Table 4. Gap of some solids
Material	E_g (eV)
Cu2Tl2SnS4	1.4
CdTl2Se4	0.84
Cs2Tl2Cl6	2.5
Tl2O3	1.4
TlGaSn2Se6	1.86
CeTmS3	1.3